BaSrZnWO₆ (Eg = 3.5 eV) is a wide-gap material.

Na₂BaSnS₄ (Eg = 3.27 eV) is a wide-gap material.

What is the gap of Ag₂BaSnS₄? It is 1.88 eV.

Ba₃GeO's gap is 0.58 eV.

BaSi₂ (Eg = 1.3 eV) is a semiconductor.

The accepted value for the gap of BaCdGeS₄ is around 2.58 eV.